Gap
- Ti3N4: 0.93 eV
- Ti0.77Ge0.23O2: 3.03 eV
- Ti0.875V0.125O2: 2.59 eV
- CoTiO3: 2.25 eV
- K0.5Bi0.5TiO3: 3.01 eV
- Hf0.3Ti0.7Se2: 0.1 eV
- Ca2.5Sr0.5Ti2O7: 3.9 eV
- Ti2Nb: 0 eV
- Gd2TiZnO6: 3.8 eV
- Re24Ti5: 0 eV